LuCu2Si2 has no gap: it is a metal.

How wide is the gap in Sr2GaO3CuS? It's 2.43 eV.

Eg(CuGa0.95In0.05Se2) = 1.65 eV.

LaCuSb2 is a metal (Eg = 0 eV).

The conduction band of copper pyrovanadate (Cu2V2O7) lies 2.2 eV above its valence band.

The conduction band of cuprous azide (CuN3) lies approximately 4.17 eV above its valence band.

What is the gap of ScCuS2? It is around 2.05 eV.

Cu2SrGeS4's gap is 2.8 eV.

CuTh2 is a metal (Eg = 0 eV).

Cu3TbS3 exhibits a gap of 1.62 eV.